Band gap
- RbSb: 0.88 eV
- Cs3Sb0.26Bi1.74Cl9: 2.95 eV